Experiments find that Mg2Ge (Fm-3m, extrapolated to 0 K, 0 K) has a band gap of 0.74 eV.
Experiments find that Si (Fd-3m, diamond cubic, UV-Vis diffuse reflectance) has a band gap of 1.15 eV.